NaBiO3
Forbidden gap: 2.6 eV

Cs2NaScI6
Forbidden gap: 3.1 eV

Na2Ga2GeS6
Forbidden gap: 3.29 eV

Na2Te3Mo3O16
Forbidden gap: 2.95 eV

NaSnAsS4
Forbidden gap: 2.17 eV

NaAsSe2
Forbidden gap: 1.87 eV

Na6Pb3(PS4)4
Forbidden gap: 2.7 eV

NaAl11O17
Forbidden gap: 6.0 eV

NaZrCuSe3
Forbidden gap: 1.0 eV

NaScTe2
Forbidden gap: 1.2 eV